Table 2. Band gap of some solids
Material	E_g (eV)
VB	0
VMoO5	1.6
Zn3V2TeO10	2.96
K2V3O8	0.5